ThTeO exhibits a bandgap of approximately 1.45 eV. SeTh has no bandgap: it is a metal.